For RhW, the bandgap is zero.

Ce5Rh4 is metallic, so its bandgap is 0 eV.

LiGa2Rh is a metallic conductor, and has no bandgap.

What is the bandgap of LaRhSn? It has none, as it is a metal.